In2FeS4 is a semiconductor with a forbidden gap of about 1.38 eV. The accepted value for the forbidden gap of Ag2CdSiS4 is around 2.56 eV. The conduction band of Hg4BiS2Cl5 lies approximately 2.52 eV above its valence band. How wide is the forbidden gap in SnS? It's 1.08 eV. ZrSnS3 has a forbidden gap of 1.16 eV. E_g(ZrS3) = 2.1 eV. How wide is the forbidden gap in Rb2InP2S7? It's approximately 3.23 eV. Consider NaSnAsS4, which has a forbidden gap of around 2.17 eV. K(NiS)2 is a metal (E_g = 0 eV). IrS2 is characterized by a forbidden gap of around 0.9 eV.